Experimental results

Experiments find that Mn0.4Fe0.6NiGe (P63/mmc, 300 K) has a unit cell of a = 4.065 Å, c = 5.195 Å.
Experiments find that Li10Ge(PS6)2 (P42/nmc, 100 K) has a unit cell of a = 8.652 Å, c = 12.582 Å.
Experiment gives Tb4CdPt (F-43m, powder) a unit cell of a = 13.649 Å.
Experiments find that NiGa2S4 (P-3m1, trigonal layered) has a unit cell of a = 3.627 Å, c = 12.002 Å.
Experiments find that EuMg2 (P63/mmc) has a unit cell of a = 6.388 Å, c = 10.322 Å, 30.40 Å³ per atom.
Experiment gives Ta2Se3 (P21/m) a unit cell of a = 6.495 Å, b = 3.408 Å, c = 9.206 Å.
Experiment gives C6H4O4N4S (P21/c, 293 K) a unit cell of 11.97 Å³ per atom.
Experiment gives Hf5In4Rh2 (Pbam) a unit cell of a = 7.575 Å, b = 17.321 Å, c = 3.334 Å, 19.88 Å³ per atom.
Experiment gives Yb11Ge10 (I4/mmm) a unit cell of a = 10.728 Å, c = 16.474 Å, 22.57 Å³ per atom.
Experiments find that Mn2ZnP2H2O9 (P21/c, 296 K) has a unit cell of 10.78 Å³ per atom.
Experiments find that Nb2SB0.95C0.05 (P63/mmc, 293 K) has a unit cell of a = 3.331 Å, c = 11.53 Å.
Experiment gives Zr2Se (Pnnm) a unit cell of a = 12.64 Å, b = 15.797 Å, c = 3.602 Å, 19.98 Å³ per atom.
Experiment gives CuAgO2 (C2/m, powder) a unit cell of a = 6.062 Å, b = 2.802 Å, c = 5.859 Å.
Experiment gives InSb (Immm) a unit cell of c = 5.82 Å.
Experiment gives Pd0.21811Ag0.78189 (Fm-3m, film) a unit cell of a = 4.046 Å.
Experiment gives LiBeH5N2F4 (Pna21) a unit cell of a = 9.811 Å, b = 8.88 Å, c = 5.139 Å, 8.61 Å³ per atom.
Experiment gives Cs3GaF6 (C2/m, 300 K) a unit cell of a = 11.4 Å, b = 19.713 Å, c = 11.455 Å.
Experiment gives TbHg (Pm-3m) a unit cell of a = 3.69 Å, 25.12 Å³ per atom.
Experiment gives NH4ScAs2O7 (P21/c) a unit cell of a = 7.842 Å, b = 10.656 Å, c = 8.765 Å.
Experiments find that SF6 (C2/m) has a unit cell of 12.64 Å³ per atom.
Experiment gives C44H28 (P-1, 200 K) a unit cell of a = 7.597 Å, b = 8.999 Å, c = 11.034 Å.
Experiments find that PbMg0.2Nb0.4Ti0.4O3 (P4mm, tetragonal perovskite, 300 K) has a unit cell of a = 4.003 Å.
Experiment gives C4H5O2N3 (P21, 170 K) a unit cell of 9.91 Å³ per atom.
Experiments find that Nd0.649Y0.351 (R-3m, 9-layer polytype) has a unit cell of a = 3.662 Å, c = 26.382 Å.
Experiment gives C12H14N4O6Zn (P-1, 273 K) a unit cell of b = 6.469 Å, c = 12.343 Å.
Experiments find that V1.13Se0.72Te1.28 (P-3m1) has a unit cell of a = 3.626 Å, c = 6.29 Å.
Experiments find that CaCO3 (P212121) has a unit cell of a = 4.367 Å, b = 6.583 Å, c = 8.428 Å, 12.11 Å³ per atom.
Experiment gives Rb2Se5 (P212121) a unit cell of a = 6.91 Å, b = 7.135 Å, c = 18.299 Å, 32.22 Å³ per atom.
Experiment gives DyFeAl (P63/mmc) a unit cell of a = 5.376 Å, c = 8.713 Å.
Experiment gives Nb4GaSe8 (F-43m, powder, 300 K) a unit cell of a = 10.44 Å.
Experiment gives Zr4Pd2O (Fd-3m, powder, cubic eta-carbide type, 300 K) a unit cell of a = 12.462 Å.
Experiment gives Ti0.9709Y0.0291O2 (I41/amd, nanostructure) a unit cell of a = 3.796 Å, c = 9.598 Å.